| Compound | Band gap (eV) |
|---|---|
| CuAlGeSe₄ | 2.25 |
| Li₄CdGe₂S₇ | 3.6 |
| CeFe₂Ge₂ | 0 |
| Ge₅Ir₃Y₂ | 0 |
| CdGeAs₂ | 0.53 |
| AgGaGeS₄ | 2.8 |
| EuIr₄In₂Ge₄ | 0.26 |
| Ba₃S(GeOS₃) | 3.63 |
| RbGaGeS₄ | 3.26 |
| Tl₄GeSe₄ | 1.6 |